HgS (F-43m): Pressure at which zinc-blende HgS with 2% of the Hg replaced by Mn turns into the cinnabar phase on loading; more Mn raises it (24.4 kbar at 7% Mn), so Mn stabilises zinc blende against cinnabar | measured | value 12.5 kbar
KCl (Fm-3m, powder): Pressure at which rocksalt KCl transforms to the denser CsCl-type phase on compression (positive: rocksalt is the stable phase at zero pressure) | measured | value 19.68 kbar
HgSe (F-43m, 295 K): Hydrostatic pressure at which zinc-blende HgSe transforms to the denser cinnabar structure, at room temperature | measured | value 9.5 kbar
Ba (Im-3m, 295 K): Equilibrium pressure at 22 °C at which bcc barium (Ba I) transforms to hcp barium (Ba II), as the mean of compression and release; hcp is the stable phase above this pressure | measured | value 55 kbar
TiS2 (P-3m1): Applied pressure (compression, not biaxial strain) at which the p-d band gap of TiS2 closes and the semiconductor becomes a semimetal | measured | value 40 kbar
CH4N2S (P21/c): Pressure of the first structural phase transition of ammonium thiocyanate on compression, at which it leaves its ambient-pressure monoclinic phase | measured | value 2 kbar
Si (Ia-3): Pressure at which body-centred cubic BC8 silicon (Si-III) changes, in a reversible first-order transition, to the rhombohedral R8 phase (Si-XII), which is the phase on the high-pressure side | measured | value 20 kbar
HgS (F-43m, powder): Approximate pressure at which zinc-blende HgS with 2.8% of the Hg replaced by Co has wholly turned into the cinnabar phase on loading (the change starts at about 7 kbar) | measured | value 22 kbar
AgAlS2 (I-42d, 573 K): Pressure applied at 300 °C to transform chalcopyrite AgAlS2-I (I-42d) into the trigonal high-pressure phase AgAlS2-II (P3m1); a synthesis condition, not a reversed equilibrium boundary | measured | value 25 kbar
NaCl (Fm-3m, 295 K): Approximate pressure at which NaCl transforms reversibly from the rock-salt (B1) to the CsCl (B2) structure at room temperature | measured | value 300 kbar
InSe (R3m, layered to NaCl-type, 300 K): layered semiconductor to metallic NaCl-type phase, from resistivity drop on upstroke | measured | value 105 kbar
PbF2 (Fm-3m, 295 K): Approximate pressure at which cubic fluorite (beta) PbF2 transforms to the orthorhombic (alpha) phase on compression at room temperature; the alpha phase is kept on release | measured | value 4 kbar
ReO3 (Pm-3m, powder): Pressure at which ReO3, cubic Pm-3m at ambient pressure, was found to be tetragonal P4/mbm through rotation of its ReO6 octahedra on compression; it is cubic Im-3 by 7.3 kbar (a later single-crystal study did not find the intermediate tetragonal phase) | measured | value 5.2 kbar
CeRhIn5 (P4/mmm, tetragonal HoCoGa5 type): suppression of antiferromagnetic order at zero field (quantum critical point) | measured | value 23 kbar
RuPbO3 (Pnma, powder, 300 K): Pressure at which PbRuO3, on compression at 300 K, undergoes a first-order transition from the Pnma perovskite to a highly distorted orthorhombic perovskite phase | measured | value 300 kbar
SmS (Fm-3m, rock salt, semiconducting to metallic): isostructural semiconductor to metal transition on increasing pressure | measured | value 6.5 kbar